In the laboratory, Zn4B6SeO12 (I-43m, 100 K) shows a unit cell of a = 7.68 Å, 9.9 Å³ per atom.